The band gap of Bi4BrI3O4 (1.78 eV) is narrower than that of CoTa2O6 (3.22 eV).

Ga(IO3)3 has a band gap of 3.94 eV.

It takes approximately 1.35 eV to lift an electron across the band gap of YbMnO3.

RbVO3 is a wide-gap material with a band gap of about 3.1 eV.

How wide is the band gap in La2Sn2O7? It's around 4.5 eV.